For LuNi4P2, the band gap is zero.

CeIn2Ni9 is a metal, with no band gap.